With an energy gap of 2.8 eV, AGGS is a semiconductor.

For CdGa2S2Se2, $E_g$ = 2.67 eV.

$E_g$(Zn0.07Ga0.93N0.93O0.07) = 2.89 eV.

GaHf2 is a metal, with no energy gap.

Take the energy gap of strontium gallate to be about 4.7 eV.

Ga0.2In1.8Se3's energy gap is about 1.98 eV.

For KGaGeSe4, $E_g$ = 2.32 eV.

Ga0.999Eu0.001N's energy gap is approximately 3.39 eV.

URhGa is metallic, so its energy gap is 0 eV.

AGSe (AgGaSe2) is a semiconductor with an energy gap of about 1.8 eV.